Band gap
- P (black): 0.3 eV
- TlErP₂Se₆: 2.13 eV
- LuPO₄: 8.27 eV
- La(FeP)₂: 0 eV